AsPd₅ is a metal (Eg = 0 eV). For PdSe₂, Eg = 0.4 eV. PdSc has no band gap: it is a metal. BiPd is a metallic conductor, and has no band gap. The valence and conduction bands of BaPd(IO₃)₄ are separated by approximately 1.97 eV. PdSSe possesses a band gap of 0.65 eV. YPd₂Si₂ is a metallic conductor, and has no band gap. La₇Pd₃ is a metal (Eg = 0 eV). For UPd₂Ga, the band gap is zero. Ca₃Pd₄Bi₈ is metallic, so its band gap is 0 eV.